Os2Y is a metallic conductor, and has no energy gap.

The energy gap of Ge5Ir3Y2 is 0 eV, as it is metallic.

B12Y is a metallic conductor, and has no energy gap.

Y2O2S is known to have an energy gap of around 4.7 eV.

YGa2 has no energy gap: it is a metal.

The valence and conduction bands of CsCdYSe3 are separated by 2.54 eV.

Al2Y is metallic, so its energy gap is 0 eV.

YSeBO2 is known to have an energy gap of 3.45 eV.

Y6Ge2.5S14 has an energy gap of around 1.71 eV.

The conduction band of YP lies 1.0 eV above its valence band.